How wide is the band gap in Cd0.908Zn0.092Te? It's 1.56 eV.

Hg3Te2I2 is a semiconductor with a band gap of 1.93 eV.